Experimental results

EuGa2Al2 (I4/mmm, tetragonal ordered BaAl4-type, Al on 4d and Ga on 4e, 90 K) by measurement -> unit cell a = 4.33 Å, c = 10.925 Å
B2Pb2S5 (P41212) by measurement -> unit cell a = 9.615 Å, c = 15.512 Å, 19.92 Å³ per atom
EuCu4As2 (R-3m) by measurement -> unit cell a = 4.183 Å, c = 23.154 Å
AuBr (P42/ncm) by measurement -> unit cell a = 4.296 Å, c = 12.146 Å, 28.02 Å³ per atom
CuCN2 (Cmcm) by measurement -> unit cell a = 2.992 Å, b = 6.178 Å, c = 9.4 Å, 10.86 Å³ per atom
Cu2ZnSnSe4 (I-4) by measurement -> unit cell a = 5.68 Å, c = 11.36 Å
C9H7FO4 (P-1, 296 K) by measurement -> unit cell 10.56 Å³ per atom
ZrAg2Se2O6F2 (Cmce, 293 K) by measurement -> unit cell a = 7.364 Å, b = 31.451 Å, c = 6.272 Å, 13.97 Å³ per atom
C6H5O3 (P-1, 293 K) by measurement -> unit cell 10.78 Å³ per atom
NiSn (Pbam) by measurement -> unit cell a = 5.2 Å, b = 24.452 Å, c = 4.091 Å, 16.26 Å³ per atom
PrCuAs2 (P4/nmm, powder) by measurement -> unit cell a = 4.008 Å
Sm11Ni4In9 (Cmmm, polycrystal) by measurement -> unit cell c = 3.688 Å
CdH12C6S2N4Cl2 (P21/c, 293 K) by measurement -> unit cell 11.82 Å³ per atom
Ni3H2Se3O10 (P-1) by measurement -> unit cell 12.18 Å³ per atom
CsAgF3 (I4/mcm) by measurement -> unit cell a = 6.489 Å, c = 8.52 Å, 17.94 Å³ per atom
C4H4FO2 (P-1, 301 K) by measurement -> unit cell 9.92 Å³ per atom
Ca5Pd2 (C2/c) by measurement -> unit cell a = 16.694 Å, b = 6.708 Å, c = 7.704 Å
Si4MoPt3 (Pnma, 297 K) by measurement -> unit cell a = 5.512 Å, b = 3.495 Å, c = 24.308 Å, 14.63 Å³ per atom
Th2Zn17 (R-3m) by measurement -> unit cell a = 9.03 Å, c = 13.2 Å, 16.35 Å³ per atom
La2CoIr0.75Ti0.25O6 (P21/c, 295 K) by measurement -> unit cell a = 5.579 Å, b = 5.642 Å
CaTiSiO5 (P21/c, 300 K) by measurement -> unit cell c = 7.062 Å
Ti2SnC (P63/mmc) by measurement -> unit cell a = 3.163 Å, c = 13.675 Å
CaB8H4O15 (P21, 120 K) by measurement -> unit cell 10.31 Å³ per atom
CdH12C5NCl3 (Cc, 233 K) by measurement -> unit cell 11.19 Å³ per atom
H13RuN5Cl2O2 (C2/m) by measurement -> unit cell 9.64 Å³ per atom
Bi2Te (P-3m1, powder) by measurement -> unit cell c = 18.068 Å
SmTiFe11 (I4/mmm) by measurement -> unit cell a = 8.555 Å
Ni(PdTe)2 (Ibam, 295 K) by measurement -> unit cell a = 6.286 Å, b = 11.194 Å, c = 5.157 Å
Na3SbSe4 (I-43m, powder, cubic) by measurement -> unit cell a = 7.501 Å
SrLuCuS3 (Cmcm, polycrystal) by measurement -> unit cell a = 3.91 Å, b = 12.942 Å, c = 10.019 Å
V15Ta (Im-3m) by measurement -> unit cell a = 3.047 Å
HoBiPt (F-43m, powder) by measurement -> unit cell a = 6.632 Å